Experiments find that RbAuF4 (I4/mcm) has a unit cell of a = 6.18 Å, c = 11.91 Å.

Experiment gives HoInCu4 (F-43m, cubic C15b, 120 K) a unit cell of a = 7.18 Å.

Experiment gives Sc(Al2Fe)4 (I4/mmm) a unit cell of a = 8.6 Å, c = 5 Å.

Experiment gives Sb2Te2S (R-3m) a unit cell of a = 4.17 Å, c = 29.48 Å.

Experiments find that C10H6Br2O2S3 (P-1, 100 K) has a unit cell of 13.6 Å³ per atom.

Experiment gives SrLiBO3 (P21/c) a unit cell of a = 6.48 Å, b = 6.68 Å.

Experiment gives LaFeO3 (Pnma, powder, 295 K) a unit cell of b = 7.87 Å.

Experiment gives Fe2Sn (P63/mmc) a unit cell of a = 4.22 Å, c = 5.22 Å, 13.4 Å³ per atom.

Experiments find that AgPd (Fm-3m) has a unit cell of a = 3.98 Å.

Experiment gives NpAs (Fm-3m, 300 K) a unit cell of a = 5.84 Å.

Experiments find that NaGa2Au4 (P21/c, 293 K) has a unit cell of 18.0 Å³ per atom.

Experiment gives Hf4Al3 (P6/mmm, powder) a unit cell of a = 5.33 Å, c = 5.43 Å.

Experiments find that C10H9NO2 (P-1, 296 K) has a unit cell of 9.7 Å³ per atom.

Experiment gives Ir0.59Co0.41O2 (P42/mnm, film) a unit cell of a = 4.4 Å, c = 3.08 Å.

Experiment gives Pr3Si6N11 (P4bm) a unit cell of a = 10.1 Å, c = 4.84 Å, 12.3 Å³ per atom.

Experiment gives Rb5Li6B11O22 (C2, 153 K) a unit cell of 12.3 Å³ per atom.